Reported measurements

| compound | ordered moment [μB], experimental |
|---|---|
| Pr(MnGe)2 (I4/mmm, for Mn, 10 K) | 3.2 |
| Eu3Ga2P4 (C2/c, for Eu) | 6.6 |
| Nd2NaOsO6 (P21/c, powder, monoclinic double perovskite, for Os, 4 K) | 0.9 |
| GaFe3Te2 (P63/mmc, for Fe, 2 K) | 1.8 |
| Si(NiO2)2 (Pnma, powder, for Ni, 2 K) | 2.1 |
| GaFeO3 (Pna21, for Fe) | 4.5 |
| UGe2 (Cmmm, orthorhombic, for U) | 1.5 |
| SrFeO2 (P4/mmm, powder, for Fe, 10 K) | 3.6 |
| UAlRh (P-62m, the largest, at the Rh site in the uranium layer, by neutron scattering, for Rh) | 0.28 |
| La2MgIrO6 (P21/c, powder, for Ir) | 0.6 |
| HoInCu4 (F-43m, powder, for Ho, 0.065 K) | 4.6 |
| FePSe3 (R-3, powder, for Fe, 1.5 K) | 4.2 |
| HoFe11Mo (I4/mmm, for Ho, 6 K) | 10 |
| EuCo0.36Ni1.64As2 (I4/mmm, ThCr2Si2-type collapsed tetragonal, for Eu, 5 K) | 6.9 |
| PrCo2P2 (I4/mmm, powder, for Pr, 1.6 K) | 3.1 |
| ErMn2Ge2 (I4/mmm, polycrystal, for Mn, 1.8 K) | 2.3 |
| UPdIn (P-62m, for U) | 1.5 |
| EuCo2As2 (I4/mmm, ThCr2Si2 type, for Eu, 5 K) | 7.3 |
| Nd2ZnIrO6 (P21/c, powder, monoclinic double perovskite, for Nd, 1.8 K) | 2.2 |
| Mn3Sn (P63/mmc, for Mn, 300 K) | 2.5 |
| MnCuSb (F-43m, for Mn) | 3.8 |
| MnNiSb (F-43m, for Ni, 15 K) | 0.19 |
| Ca2MnWO6 (P21/c, powder, for Mn, 1.9 K) | 4.9 |
| URhGe (Pnma, orthorhombic TiNiSi-type, for U) | 0.35 |